Band gap
- Mo₄Ru₂Se₈: 1.3 eV
- NaEr(MoO₄)₂: 3.69 eV
- Na₂MoO₄: 4.57 eV
- MoP: 0 eV
- RbMoO₃(IO₃): 3.1 eV
- PbMo₆Se₈: 0 eV